Gadolinium sesquisulfide exhibits a forbidden gap of about 2.55 eV.

In4S5 has a forbidden gap of approximately 0.9 eV.

LaS0.813Se0.187F is a semiconductor. Its forbidden gap is approximately 2.53 eV.

The accepted value for the forbidden gap of bismuth thiobromide (BiSBr) is 1.88 eV.